In6S7's bandgap is approximately 0.64 eV.

Consider MnSb2S4, which has a bandgap of 1.0 eV.

Cu2CdGeS1.6Se2.4 and K2Au4CdS4 have bandgaps of 1.61 and 2.79 eV, respectively.

The accepted value for the bandgap of ZnS2 is around 2.7 eV.

For RhAsS, E_g = 1.2 eV.

Y2S3 possesses a bandgap of 2.58 eV.

E_g(SnS0.8Se1.2) = 1.53 eV.

For ZnHg3S2Cl4, the bandgap is 2.65 eV.

CsCu5S3 is a semiconductor whose bandgap is 1.41 eV.